Ba3FeS4Cl is a semiconductor whose band gap is around 1.65 eV. What is the band gap of Bi2ClIO2? It is 1.86 eV. Re6Se8Cl2 possesses a band gap of around 1.58 eV. The valence and conduction bands of Cs2SnCl5.77Br0.23 are separated by approximately 4.63 eV. The band gap in Cu6PS5Cl amounts to around 2.22 eV. CeClO is a wide-gap material with a band gap of around 3.05 eV. It takes about 2.74 eV to lift an electron across the band gap of TlHgCl3. The accepted value for the band gap of Cs4Cd(BiCl6)2 is about 3.2 eV. PbBiO2Cl exhibits a band gap of about 2.55 eV. How wide is the band gap in titanium(III) oxychloride? It's around 1.8 eV.